AgBr (E_g = 2.6 eV) is a semiconductor.

For BiTeBr, the forbidden gap is approximately 0.62 eV.

Take the forbidden gap of CrBr₃ to be 1.48 eV.

The valence and conduction bands of SbSBr are separated by around 2.22 eV.